Some typical values of the band gap are 0 eV for RhBe2, 0 eV for Ta3Be2, 0 eV for Be13Eu, 5.5 eV for BeS, 0 eV for ZrBe13 and 0 eV for CrBe12.